UCoGa5 is a metal, with no gap. Uranium mononitride (UN) is a metal, with no gap. For uranium trialuminide, the gap is zero. UAsTe has no gap: it is a metal.